| Material | Eg (eV) |
|---|---|
| silver aluminum selenide (AgAlSe2) | 2.55 |
| Cu0.2Ag0.8InTe2 | 0.93 |
| AgTlTe2 | 0.6 |
| silver indium telluride | 0.96 |
| AgIn5S8 | 1.8 |
| Ag3SI (β) | 1.11 |